Ba₃Sc₂Cu₂Se₂O₅ has a 3.09 eV gap.

The gap in copper manganese tin sulfide (Cu₂MnSnS₄) amounts to 1.59 eV.